The band gap of BiCuTeO (0.4 eV) is narrower than that of NaBiMo1.5W0.5O8 (3.13 eV).